Sr2NiTeO6 has an energy gap of around 3.71 eV.

Ni(CN)2 is characterized by an energy gap of 2.0 eV.

Ni3Si is a metallic conductor, and has no energy gap.

NiSi is metallic, so its energy gap is 0 eV.

It takes around 1.35 eV to lift an electron across the energy gap of Li2NiSn3S8.

How wide is the energy gap in Lu2NiMnO6? It's 1.56 eV.

The conduction band of Ne lies approximately 21.58 eV above its valence band.

It takes 3.66 eV to lift an electron across the energy gap of Nd3WO6Cl3.

NdCoAsO is a metallic conductor, and has no energy gap.

It takes approximately 3.4 eV to lift an electron across the energy gap of NdHfO2N.